| Compound | E_g (eV) |
|---|---|
| Sm2Te3 | 0.7 |
| Pb0.94Sn0.06Se0.94Te0.06 | 0.16 |